Sr2Sb2S3O2 is characterized by a forbidden gap of 2.44 eV.

It takes 1.0 eV to lift an electron across the forbidden gap of MnSb2S4.

The conduction band of Mg(SbO3)2 lies about 4.05 eV above its valence band.

KSnSb is a semiconductor whose forbidden gap is around 0.54 eV.